AgHgAsS3 is a semiconductor. Its band gap is 1.9 eV.

The band gap of Hg3Se2Br2 (2.22 eV) is narrower than that of K2Hg3Sn2S8 (2.4 eV).

The valence and conduction bands of HfNCl are separated by 3.5 eV.

HfSi2 is a metallic conductor, and has no band gap.

BaHf0.057Zr0.943S3 is a semiconductor. Its band gap is about 1.87 eV.

For Hf2Se3S, Eg = 1.35 eV.

The valence and conduction bands of HfS0.51Se1.49 are separated by approximately 1.35 eV.

HfNi2Sn is a metal (Eg = 0 eV).

What is the band gap of Hf? It has none, as it is a metal.